Reported measurements

Measurements on CsAlH4 (Pnma, powder) yield a unit cell of a = 9.885 Å, b = 6.159 Å, c = 7.918 Å.
By experiment, one obtains for MnPS3 (C2/m) a unit cell of a = 6.077 Å, b = 10.524 Å, c = 6.796 Å.
Measurements on NdH8C2S2NO9 (P-1, 293 K) yield a unit cell of 9.93 Å³ per atom.
By experiment, one obtains for Y2Si3N4O3 (P-421m, powder) a unit cell of a = 7.599 Å, c = 4.911 Å.
Measurements on NaSbF4 (P21/c) yield a unit cell of 15.89 Å³ per atom.
Measurements on B12P2 (R-3m, ceramic, rhombohedral, hexagonal setting) yield a unit cell of a = 5.992 Å, c = 11.861 Å.
By experiment, one obtains for C3H5NS2 (P-1, 120 K) a unit cell of 11.34 Å³ per atom.
Measurements on Cu3PS4 (Pmn21) yield a unit cell of a = 7.282 Å, b = 6.339 Å, c = 6.075 Å, 17.52 Å³ per atom.